Measured properties

MnSi (P213): Helimagnetic ordering temperature under a hydrostatic pressure of 0.68 GPa (about 30 K at ambient pressure) | lab-measured | value 19.89 K
NaBH4 (P42/nmc, powder): Approximate temperature of the first-order BH4 orientational ordering transition of NaBH4 at ambient pressure, from the disordered cubic phase (Fm-3m, also described as disordered F-43m) to the ordered tetragonal phase | lab-measured | value 186 K
FeRh (Pm-3m): Decrease (positive = lower than in undoped FeRh) of the first-order antiferromagnetic-to-ferromagnetic transition temperature of FeRh on doping with under 2 at% Co, in a series from 0 to 1.8 at% Co; a round figure, with the sublattice that Co replaces not stated | lab-measured | value 200 K
CsCoCl3 (P63/mmc, powder): Upper Neel temperature TN1 (onset of the partially disordered antiferromagnetic phase of the Ising chains on cooling) of CsCoCl3 with about 1% of the Co replaced by 57Fe; uncertainty 0.3 K | lab-measured | value 21.1 K
TiCdO3 (Pna21): Ferroelectric ordering (Curie) temperature of perovskite CdTiO3: displacive transition on cooling from paraelectric Pnma to the polar orthorhombic phase (Pna21 favoured, P21ma also proposed) | lab-measured | value 85.5 K
V2O3 (R-3c): Spin-density-wave antiferromagnetic ordering temperature of metallic corundum V2-yO3 with V vacancies, y estimated as 0.015, just past the vacancy content that suppresses the insulating phase | lab-measured | value 11 K
BaTiO3 (Amm2): Temperature of the ferroelectric orthorhombic (Amm2) to ferroelectric tetragonal transition, on heating, of BaTiO3 with 5% of the Ba replaced by Pb; down from 291 K for Pb-free BaTiO3 in the same study | lab-measured | value 252 K
NiPS3 (C2/m, nanostructure, 5 layers): Néel temperature (in-plane zigzag antiferromagnetic order) of a 5-layer NiPS3 sheet; slightly lower than the 157 K of a thick flake in the same study | lab-measured | value 154 K